Cd0.99Be0.01Te is known to have a band gap of 1.53 eV.

The band gap of YbCdSn is 0 eV, as it is metallic.

Going from Cd(InTe2)2 to Zn0.92Cd0.08Se, the band gap rises from 1.15 eV to 2.61 eV.

The band gap of Cd0.9716Zn0.0284Te is approximately 1.53 eV.

Cd3Mg is metallic, so its band gap is 0 eV.

Sr2CdTeO6 has a 3.8 eV band gap.

Going from Ca2CdAs2 to Cd2Ta2O7, the band gap rises from 1.0 eV to 3.35 eV.

Take the band gap of CdO to be around 0.84 eV.